The forbidden gap is 0.42 eV for FeGa2.724Al0.276, 0 eV for GaZr₂, 0 eV for Ti₃GaO, 1.95 eV for mercury selenogallate (HgGa₂Se₄), 1.65 eV for GaP0.2As0.8 and 1.42 eV for gallium monoarsenide (GaAs).